The band gap is 0 eV for CePd₂Al₃, 2.3 eV for Al1.04In0.96P2, 3.6 eV for LiAlSe₂ and 2.2 eV for Al0.66In1.34Se3.